The band gap in ytterbium monoselenide amounts to about 1.35 eV. YbPdCu4 is metallic, so its band gap is 0 eV. It takes 2.5 eV to lift an electron across the band gap of MgYb2S4. What is the band gap of YbFe4P12? It has none, as it is a metal. Ytterbium sesquisulfide (Yb2S3) is a semiconductor with a band gap of 2.38 eV. The band gap of ytterbium trialuminide is 0 eV, as it is metallic.